Sr(SbO3)2
Band gap: 5.0 eV

Cs3Sb0.26Bi1.74Cl9
Band gap: 2.95 eV

Sb2Os
Band gap: 0.2 eV

magnesium antimonide (Mg3Sb2)
Band gap: 0.82 eV

Sr3SbN
Band gap: 1.15 eV

Pb5Sb4S11
Band gap: 1.32 eV

KHgSb
Band gap: 0.2 eV

dicopper antimonide (Cu2Sb)
Band gap: 0 eV

Ba2FeSbS5
Band gap: 0.95 eV

uranium diantimonide
Band gap: 0 eV